| Material | E_g (eV) |
|---|---|
| CsAgCdS2 | 2.42 |
| GeS2 | 3.4 |
| Y2S3 | 2.58 |
| AgAlS2 | 3.13 |
| Sr2InO3CuS | 2.29 |
| KSb5S8 | 1.82 |
| Pb3P2S8 | 2.4 |
| RuAsS | 1.2 |
| Rh17S15 | 0 |
| CuRh2S4 | 0 |